Cu₂BaGeS₄ possesses a gap of 2.49 eV.

Ba3Sc0.5In1.5O5Cu2S2 is characterized by a gap of 2.09 eV.